Reported measurements

composition & method & electron–phonon coupling constant \\
\hline
ZrPd2Sn (I4/mmm, McMillan) & experiment & 0.49 \\
V0.31Nb0.69 (Im-3m, McMillan) & experiment & 0.646 \\
CaOs4P12 (Im-3, ceramic, filled skutterudite, McMillan) & experiment & 0.47 \\
SrAl0.8Ga0.2Ge (P-6m2, McMillan) & experiment & 0.62 \\
YRu3Si2 (P63/m, ceramic, hexagonal, LaRu3Si2-type distorted kagome, McMillan) & experiment & 0.5 \\
Ta1.03Se2 (P-6m2, 4-layer polytype, McMillan) & experiment & 0.69 \\
NbN (Fm-3m, film, tunnelling) & experiment & 1.46 \\
YNiSi3 (Cmmm, orthorhombic Cmmm, McMillan) & experiment & 0.43 \\
NbC (Fm-3m, powder, rock salt, McMillan) & experiment & 0.6 \\
PdGa5 (I4/mcm, McMillan) & experiment & 0.49 \\
Sn4Ir (I41/acd, by McMillan's formula from the critical temperature, on a single crystal) & experiment & 0.46 \\